For gadolinium sesquichloride (Gd₂Cl₃), the band gap is around 0.85 eV. Gadolinium oxyorthosilicate has a 5.95 eV band gap. Gadolinium copper oxide (Gd₂CuO₄) is a semiconductor. Its band gap is about 1.41 eV. Another example is CALGO (CaGdAlO₄), with a band gap of 4.5 eV. Another example is Ga0.4In1.6Se3, with a band gap of 2.04 eV. CuGaSSe is a semiconductor whose band gap is 2.08 eV.